| Compound | Band gap (eV) |
|---|---|
| Cu0.68Ag0.3InTe2 | 0.9 |
| Cu6Ge6O18 | 3.47 |
| EuCu3Fe4O12 | 0.12 |
| KCu4S2Te | 0 |
| BaCu2S2 | 2.3 |
| Cu3LuS3 | 1.5 |